SrCdSnSe4 is a semiconductor with a forbidden gap of 1.54 eV. Sr2CaWO6 possesses a forbidden gap of about 3.6 eV.